## BaSnO3 (Pm-3m, polycrystal): Solubility limit of Cr on the Sn site: the largest nominal x at which BaSn1-xCrxO3 ceramics are a single-phase solid solution (compositions up to x = 0.20 were tried)
Experimental results
value: 0.1 Cr fraction x of Sn sites